Values from experiment

| composition | value [K], experimental |
|---|---|
| Eu(CdSb)2 (P-3m1, film, 50 nm, (0001) face): Néel temperature (antiferromagnetic order of the Eu moments) of a 50 nm thick (0001) EuCd2Sb2 film on CdTe(111)A, from the kink in resistivity; unchanged from the bulk's 7.4 K | 7.4 |
| RuPbO3 (Pnma, powder): Temperature of the first-order structural (orbital-ordering, non-magnetic) transition of PbRuO3 from Pnma to low-temperature Imma under a hydrostatic pressure of 15 kbar, lowered from 90 K at ambient pressure | 65 |
| Mn3Sn (P63/mmc, film): Néel temperature (anti-chiral antiferromagnetic order) reached when Ga replaces Sn in Mn3Sn1-xGax films: it rises systematically with Ga, from about 420 K without Ga to about 500 K. The series spans x = 0 to 1; the x at which 500 K is reached is not stated | 500 |
| NaCN (Pmmn, powder): Antiferroelectric ordering temperature of the CN dipoles, Immm to Pmmn, with 2% of the Na in NaCN replaced by K (172 K in pure NaCN) | 164 |